$E_g$(BiMnVO₅) = 1.8 eV.

What is the forbidden gap of HfV₂Ga₄? It has none, as it is a metal.

For V₃Au, the forbidden gap is zero.

For VNi₂Al, the forbidden gap is zero.

ScV0.1P0.9O4 exhibits a forbidden gap of around 4.24 eV.

With a forbidden gap of 2.9 eV, Mg₂YVO₆ is a semiconductor.